It takes approximately 0.3 eV to lift an electron across the band gap of AgBiTe₂. What is the band gap of BiI? It is 0.14 eV. NaBi₃O₄Cl₂ is characterized by a band gap of about 3.04 eV. CaBi₂Nb₂O₉ (Eg = 3.46 eV) is a wide-gap material. Bi₂Te₂S is a narrow-gap material with a band gap of 0.22 eV. Take the band gap of LiMgBi to be 0.4 eV.